Table 8. Band gap of some solids
Material	E_g (eV)
Sr2CaWO6	3.6
potassium calcium trifluoride	10.86